composition	unit cell (measured)
InH3C3O6 (P63, 298 K)	a = 12.546 Å, c = 6.928 Å, 12.11 Å³ per atom
Na2Ti6O13 (C2/m)	12.20 Å³ per atom
Li2TiO3 (C2/c, powder)	a = 5.049 Å, b = 8.807 Å, c = 9.715 Å
BaNdFe2O5 (P4/mmm)	a = 3.964 Å, c = 7.649 Å, 13.35 Å³ per atom
H7ClO7 (Pbca)	a = 8.252 Å, b = 13.105 Å, c = 10.218 Å, 9.21 Å³ per atom
Na3SbSe3 (P213, 123 K)	a = 9.023 Å
V3Cd5P6O25 (C2/c)	11.98 Å³ per atom
Cd2AsCl2 (P21/c)	25.63 Å³ per atom
TlPF6 (Pa-3)	a = 7.94 Å, 15.64 Å³ per atom
Ba3ZnSb2O9 (P63/mmc)	a = 5.854 Å, c = 14.45 Å, 14.29 Å³ per atom
PrHTe (P-6m2)	a = 4.146 Å
AgMnO4 (P21/c)	b = 8.33 Å